Measured properties

compound & method & unit cell \\
\hline
TiCo3 (Pm-3m) & experiment & a = 3.571 Å, 11.38 Å³ per atom \\
Gd3.92CoMg1.08 (F-43m) & experiment & a = 13.731 Å \\